KThCuS3's gap is around 2.95 eV. What is the gap of KZn2BO3Cl2? It is around 6.39 eV. How wide is the gap in potassium fluoride (KF)? It's about 10.8 eV. K2FeGe3Se8 possesses a gap of about 1.95 eV. Consider K3Li2Nb5O15, which has a gap of approximately 3.2 eV. The gap of KBa2Ta3O10 is 3.5 eV. Take the gap of potassium hexabromotellurate (K2TeBr6) to be 2.17 eV. The gap of KZrCuSe3 is approximately 0.9 eV. With a gap of 5.4 eV, KSc(SeO3)2 is an insulator. What is the gap of iridium ditelluride (IrTe2)? It has none, as it is a metal.